Bandgap
- lithium aluminum diselenide (LiAlSe₂): 3.6 eV
- PbSe0.5Te0.5: 0.3 eV